Na2MgPb has a band gap of 0 eV. It is a metal.

With a band gap of about 1.05 eV, PbSnS2 is a semiconductor.

Pb14As6S23 is known to have a band gap of approximately 1.38 eV.

Another example is Cu2PbGeS4, with a band gap of around 1.55 eV.

It takes around 2.86 eV to lift an electron across the band gap of CsPbBr0.3Cl2.7.

Na8Pb2(Ge2S6)2 possesses a band gap of approximately 2.43 eV.